Some typical values of the bandgap are 0 eV for Na2Cr3As3, 0 eV for MnAs, 2.16 eV for AlAs, 2.21 eV for K3Ta2AsS11, 2.41 eV for Hg3AsS4Cl, 0.1 eV for InAs0.4Sb0.6, 0 eV for KFe2As2, 0.5 eV for PtAs2, 0.9 eV for OsAs2 and 0 eV for Yb2Ni12As7.